| Crystal | Eg (eV) |
|---|---|
| CsInSn₂S₆ | 2.47 |
| BaSn₅ | 0 |
| Sn₄Se₃S | 0.94 |
| K₂BaSnS₄ | 3.09 |